yttrium platinum antimonide (YPtSb)
Bandgap: 0.16 eV

yttrium monosilicide (YSi)
Bandgap: 0 eV